Gap
- Ba3Ir4Ge16: 0 eV
- Pr3IrO7: 0.5 eV
- IrNb: 0 eV
- IrOs3: 0 eV
- IrAs2: 1.0 eV
- Ir3Th7: 0 eV
- Ir3La: 0 eV
- IrSi3Th: 0 eV
- LaIr2Si2: 0 eV
- CeIr2: 0 eV